What is the band gap of La₃Ni₄P₄O₂? It has none, as it is a metal. La₃Pd₅Si is a metal, with no band gap. For LaNiAl, the band gap is zero. The band gap of CaLa₄Ti₄O₁₅ is around 3.79 eV. What is the band gap of lanthanum monosulfide? It has none, as it is a metal. K₂La₂Ti₃O₁₀ is a wide-gap material. Its band gap is 3.6 eV. The valence and conduction bands of lanthanum orthochromite (LaCrO₃) are separated by around 3.21 eV. What is the band gap of LaTaO₂N? It is about 1.9 eV. The band gap in LaFS0.25Se0.75 amounts to approximately 2.28 eV. GeIrLa is a metal (E_g = 0 eV).